Bandgap
- Zn3Ga2Te6: 1.53 eV
- InGaZnO4: 3.5 eV
- Zr0.8Ti0.2S3: 1.65 eV
- ZrAl: 0 eV